For CuBi(WO4)2, Eg = 1.8 eV. Cu2Ga2.4ZnS5.6 is known to have a band gap of approximately 2.3 eV. LaOCuSe is characterized by a band gap of 2.8 eV. Cu7GeSe5I (Eg = 1.37 eV) is a semiconductor.